Experimental results

NH4Br (Pm-3m, at 589 nm) by measurement -> refractive index 1.71
LiNbO3 (R3c, at 1550 nm, in the basal plane) by measurement -> refractive index 2.21
KHCO3 (P21/c, at 589 nm, greatest principal value) by measurement -> refractive index 1.573
Mg3(BO3)2 (Pnnm, at 589 nm, middle principal value) by measurement -> refractive index 1.653
RbClO4 (Pnma, powder, at 589 nm, middle principal value) by measurement -> refractive index 1.47
Mn0.978Fe0.016Mg0.006CO3 (R-3c, in the basal plane) by measurement -> refractive index 1.8058
MgSiO3 (Pbca, powder, at 589 nm, greatest principal value) by measurement -> refractive index 1.658
SiO2 (P41212, at 589 nm, in the basal plane) by measurement -> refractive index 1.487
GaN (P63mc, film, at 632.8 nm, wurtzite (hexagonal), along c) by measurement -> refractive index 2.395
ZnS (P63mc, at 1400 nm, along c, 295 K) by measurement -> refractive index 2.288
CaCO3 (R-3c, at 1946 nm, in the basal plane, 293 K) by measurement -> refractive index 1.626
CaSO4 (Cmcm, powder, at 589 nm, least principal value) by measurement -> refractive index 1.57
ThGeO4 (I41/amd, at 589 nm, along c) by measurement -> refractive index 1.954
CdSnAs2 (I-42d) by measurement -> refractive index 3.7
AlH2PbO2F3 (P-1, at 589 nm, least principal value) by measurement -> refractive index 1.629
Mg2GeO4 (Pnma, powder, at 589 nm, middle principal value) by measurement -> refractive index 1.717
Al0.234Ga0.766N (P63mc, at 632.8 nm, wurtzite (hexagonal), along c) by measurement -> refractive index 2.328
CsClO4 (Pnma, powder, at 589 nm, middle principal value) by measurement -> refractive index 1.477
CaO (Fm-3m, at 600 nm) by measurement -> refractive index 1.837
TeO2 (P43212, at 1060 nm, along c, 273 K) by measurement -> refractive index 2.3479
KH2AsO4 (I-42d, powder, at 589 nm, along c) by measurement -> refractive index 1.519
Y3Ga5O12 (Ia-3d, at 696.1 nm) by measurement -> refractive index 1.931
Fe0.975Mn0.018Mg0.005Ca0.002CO3 (R-3c, at 535 nm, along c) by measurement -> refractive index 1.6377
Al2O3 (R-3c, ceramic, at 532 nm, corundum) by measurement -> refractive index 1.767